Q: What unit cell has been measured for H5C5Br2N3 (Pbcn, 293 K)?
A: a = 12.267 Å, b = 11.93 Å, c = 4.966 Å, 12.11 Å³ per atom.

Task: give the experimental result for ScAl20V2 (Fd-3m).
Answer: unit cell a = 14.498 Å, 16.56 Å³ per atom

Task: give the experimental result for Ho3Co3.25Al0.75 (Cmcm, 295 K).
Answer: unit cell a = 4.071 Å, b = 10.051 Å, c = 12.935 Å

Task: give the experimental result for Fe3H4O2F8 (C2/m).
Answer: unit cell 11.03 Å³ per atom

Task: give the experimental result for Mo0.5W0.5 (Im-3m).
Answer: unit cell a = 3.155 Å

Task: give the experimental result for Fe2SiO4 (Pnma, powder).
Answer: unit cell a = 10.488 Å, b = 6.098 Å, c = 4.822 Å

Task: give the experimental result for Ca2CrWO6 (P21/c, polycrystal).
Answer: unit cell a = 5.39 Å, b = 5.45 Å

Task: give the experimental result for C5H7O4N3 (P-1, 173 K).
Answer: unit cell 9.92 Å³ per atom

Task: give the experimental result for PbO2 (Pbcn).
Answer: unit cell a = 4.948 Å, b = 5.951 Å, c = 5.497 Å, 13.49 Å³ per atom

Q: What unit cell has been measured for Co (P4132, nanostructure)?
A: a = 6.097 Å.

Task: give the experimental result for CuBr2 (C2/m, powder, monoclinic layered, quasi-1D chains, 298 K).
Answer: unit cell a = 7.2 Å, b = 3.5 Å, c = 7 Å

Q: What unit cell has been measured for CaV3O7 (Pnma, 225 K)?
A: a = 10.431 Å, b = 10.366 Å, c = 5.292 Å, 13.00 Å³ per atom.